formula	value (measured) [meV/GPa]
YVO4 (I41/a): Linear pressure coefficient dEg/dP of the direct band gap (Urbach fit to the absorption edge) of scheelite-type YVO4 under hydrostatic compression, from the zircon-to-scheelite transition near 7.5 GPa up to at most 20 GPa; negative means that the gap narrows as pressure rises	-6.3
PbCrO4 (P21/c, monazite, monoclinic P21/n): dEg/dP of direct optical gap, low-pressure phase	-46
PbWO4 (I41/a, scheelite): optical gap, linear from 1 bar to 6.1 GPa	-71
YVO4 (I41/amd): Pressure coefficient dEg/dP of the band gap of YVO4 after the change to scheelite (I41/a), from about 7.5 to 20 GPa (negative means the gap closes), against +18.7 meV/GPa in the zircon type (I41/amd)	-6.3
MoSe2 (P-6m2, film, 1 layer): Linear pressure coefficient of the A exciton (direct K-K optical gap, about 1.577 eV at zero pressure) photoluminescence energy of monolayer MoSe2 on diamond under hydrostatic pressure; positive means a blueshift under compression	19.8
YVO4 (I41/amd, zircon): direct gap, zircon phase	18.7
WS2 (P-6m2, film, 1 layer, 295 K): Pressure coefficient dE/dP of the direct A exciton of monolayer WS2 adhering to silica glass, from photoreflectance under hydrostatic pressure (uncertainty 28); positive means the energy rises under pressure (the soft substrate enlarges the in-plane compression)	123
PbWO4 (P21/c): Pressure coefficient of the absorption edge (band gap) of the high-pressure phase attributed to PbWO4-III (P21/n), from 12.2 to 15.3 GPa of quasi-hydrostatic (not uniaxial) compression; negative means the gap narrows as pressure rises	-26